Calcium chloride possesses a band gap of 10.5 eV. The valence and conduction bands of Ca₃SiO are separated by around 0.87 eV. For Na₂CaV₄O₁₂, $E_g$ = 2.92 eV. How wide is the band gap in Ca₂Si₅N₈? It's 4.96 eV.